| Material | Eg (eV) |
|---|---|
| Cu1.93Zn0.98Si1.03Se4 | 2.22 |
| magnesium silicide (Mg₂Si) | 0.78 |